Take the band gap of CsCdBr3 to be around 4.1 eV. CsI ($E_g$ = 6.2 eV) is an insulator. How wide is the band gap in Cs2NaFeCl6? It's approximately 2.07 eV. How wide is the band gap in CsHgNCl2O3? It's approximately 3.1 eV. MnCr2O4 possesses a band gap of 2.5 eV. Another example is YCrB4, with a band gap of about 0.2 eV.